[measured] BMo (I41/amd): Pressure up to which MoB keeps its tetragonal I41/amd structure with no phase transition (the highest pressure reached, so a lower bound on its stability): value = 25 GPa
[measured] GeO2 (P42/mnm): Pressure at which rutile GeO2 transforms on compression to the CaCl2-type (Pnnm) phase, a second-order ferroelastic transition: value = 26.7 GPa
[measured] V (Im-3m, powder): Pressure at which bcc vanadium begins to distort to a rhombohedral structure on quasi-hydrostatic compression in helium at room temperature, with no detectable volume change: value = 65 GPa
[measured] BaClF (P4/nmm, powder, along c, 295 K): Zero-pressure linear modulus of the c axis, Bc = -dP/dln(c) (positive: c shrinks under pressure), from a Murnaghan-type fit of c against pressure up to about 21 GPa at room temperature; uncertainty 15 GPa: value = 139 GPa
[measured] BaH2 (Pnma, powder, cotunnite (BaH2-I) to Ni2In-type (BaH2-II)): BaH2-I to BaH2-II: value = 1.6 GPa
[measured] GaAgO2 (R-3m, 3-layer polytype, powder, 295 K): Zero-pressure bulk modulus, -V dP/dV, of delafossite AgGaO2 from cell volumes measured between 1.7 and 9.7 GPa at room temperature (third-order Birch-Murnaghan fit, B' fixed at the calculated 4.47, V0 = 144.08 A^3): value = 169 GPa
[measured] Sb2Te3 (R-3m, nanostructure): Approximate pressure at which the axial ratio c/a of the rhombohedral phase passes through its minimum: c/a falls with pressure below it (c shrinks faster than a) and rises above it: value = 4 GPa
[measured] Br (Cmce, polycrystal): Pressure at which the monatomic I4/mmm phase first appears on compressing bromine (Cmce at low pressure, then Immm): onset of the sluggish Immm to I4/mmm transition, above which the two coexist; uncertainty 7 GPa: value = 105 GPa
[measured] SrTiO3 (Pm-3m): Decrease in Young's modulus (positive = softer, reversible) of the near-surface layer of cubic SrTiO3 at room temperature when an 8 kV/cm field distorts it through oxygen-vacancy migration. This source gives no space group for the distorted layer; later diffraction work assigns such field-formed layers to polar P4mm: value = 11 GPa
[measured] TiOCl (P21/m, low-temperature dimerized FeOCl-type, 6 K): structural transition from spin-Peierls to incommensurate charge-density-wave phase: value = 13.1 GPa
[measured] BBr3 (P63/m, 295 K): Pressure at which liquid BBr3 freezes at room temperature, i.e. the pressure that raises the melting point of the crystal to ambient temperature (uncertainty 0.05 GPa): value = 0.38 GPa
[measured] Se (R-3m, powder, 295 K): Transition pressure at which beta-Po-type Se (Se-V) gives way to body-centred cubic Se (Se-VI), on compression at room temperature: value = 140 GPa